For Nb₅Se₄, the forbidden gap is zero.

CoNb₄Si is a metal (Eg = 0 eV).